The conduction band of C10H4N4S4 lies about 2.61 eV above its valence band.

It takes 2.41 eV to lift an electron across the energy gap of Ba3ScInO5Cu2S2.

Li2BaSnS4 is known to have an energy gap of 3.07 eV.

Y6Ge2.5S14 and BaCu2S2 have energy gaps of 1.71 and 2.3 eV, respectively.

Another example is KSb5S8, with an energy gap of around 1.82 eV.

Mn2Ga2S5 is a semiconductor with an energy gap of 1.58 eV.

For BGGS (BaGa2GeS6), the energy gap is approximately 3.26 eV.

It takes around 1.24 eV to lift an electron across the energy gap of TaCuS3.

For K2Au2SnS4, $E_g$ = 2.78 eV.